formula, source, effective paramagnetic moment [μB]
"UBe13 (Fm-3c, at high temperatures, from the magnetic susceptibility)", lab-measured, 3.1
"EuCd2As2 (P-3m1, fitted from 50 to 250 K, from the magnetic susceptibility, on a single crystal)", lab-measured, 7.82
"UN (Fm-3m, roughly)", lab-measured, 2.7
"Gd (P63/mmc, fitted above the Curie temperature, from the magnetic susceptibility, on a single crystal)", lab-measured, 7.98
"Gd2Ti2O7 (Fd-3m, fitted from 10 to 300 K, from a Curie–Weiss fit, on a polycrystal)", lab-measured, 7.7